In₂Mo₆Te₆ is a metal ($E_g$ = 0 eV).

BaBiTe₃ is a narrow-gap material with a forbidden gap of 0.26 eV.

$E_g$(YCuTe₂) = 0.6 eV.

With a forbidden gap of about 0.25 eV, Ag₂GeTe₃ is a narrow-gap material.